| Crystal | Band gap (eV) |
|---|---|
| PbBiO₂Br | 2.47 |
| ScNb(PbO₃)₂ | 3.2 |
| Pb₂Se₂O₇ | 3.49 |
| RbPbCO₃F | 4.1 |
| BaPb₃ | 0 |
| Pb₃P₂S₈ | 2.4 |